It takes around 2.25 eV to lift an electron across the band gap of BiGdO₃. BiCuOS0.5Se0.5's band gap is 0.89 eV. Ni₃Bi₂S₂ is a metallic conductor, and has no band gap. The conduction band of BiAgOS lies about 1.5 eV above its valence band. Going from BiSeBr to Cs3Sb0.26Bi1.74Cl9, the band gap rises from 1.5 eV to 2.95 eV.